CsTl0.84Cl3 and copper(I) chloride (CuCl) have band gaps of 2.5 and 3.4 eV, respectively.

With a band gap of 4.79 eV, potassium lead chloride is a wide-gap material.

Niobium pentachloride possesses a band gap of about 2.7 eV.

Rubidium hexachlorotellurate(IV) ($E_g$ = 2.38 eV) is a semiconductor.

Cs3Bi2Br4.48Cl4.52 is characterized by a band gap of around 2.78 eV.

Another example is CLYC, with a band gap of 7.5 eV.

Cs3Sb1.7Bi0.3Cl9 ($E_g$ = 2.85 eV) is a semiconductor.

Gadolinium sesquichloride ($E_g$ = 0.85 eV) is a semiconductor.

With a band gap of around 4.75 eV, cesium cadmium chloride is a wide-gap material.